Experimental results

Q: What optical gap has been measured for Cd0.96Sr0.04O (Fm-3m, film, optical transmittance)?
A: 2.5 eV.

Task: give the experimental result for C24H16 (P21, film, UV-vis absorption onset (562 nm)).
Answer: optical gap 2.2 eV

Q: What optical gap has been measured for C18H12N2O2 (P-1, film, UV-Vis absorption onset)?
A: 2.1 eV.

Q: What optical gap has been measured for KGdS2 (R-3m, at room temperature, from photoluminescence excitation spectra, on an Eu-doped single crystal)?
A: 3.8 eV.

Q: What optical gap has been measured for LaIO (P4/nmm, powder, diffuse reflectance edge)?
A: 4.8 eV.

Q: What optical gap has been measured for Cu2O0.91N0.09 (Pn-3m, film, optical absorption)?
A: 2.5 eV.

Task: give the experimental result for Cs2TeCl6 (Fm-3m, powder, optical absorption edge).
Answer: optical gap 2.5 eV

Q: What optical gap has been measured for Fe2Mo3O8 (P63mc, taken as a direct gap, at room temperature, from a Tauc plot of absorption, on a single crystal)?
A: 1.0 eV.

Task: give the experimental result for KTiAsO5 (Pna21, polarized transmission, along b).
Answer: optical gap 3.2 eV

Q: What optical gap has been measured for C44H28 (P-1, film, UV-vis absorption onset)?
A: 2.0 eV.

Task: give the experimental result for BN (P-6m2, film, 1 layer, deep-UV reflectance and photoluminescence, 10 K).
Answer: optical gap 6.1 eV

Task: give the experimental result for SnS1.6Se0.4 (P-3m1, piezoreflectance, 300 K).
Answer: optical gap 1.9 eV

Q: What optical gap has been measured for AgSbTe2 (Fm-3m, infrared diffuse reflectance onset, 295 K)?
A: 0.4 eV.

Q: What optical gap has been measured for Cd0.99Cu0.01O (Fm-3m, film, Kubelka-Munk direct Tauc plot)?
A: 2.5 eV.

Task: give the experimental result for BN (F-43m, monochromated STEM-EELS).
Answer: optical gap 10.1 eV

Task: give the experimental result for Mg(ScSe2)2 (Fd-3m, a weak edge, below a stronger one near 2.8 eV, at 295 K, from a Tauc plot of absorption, on a powder).
Answer: optical gap 2.3 eV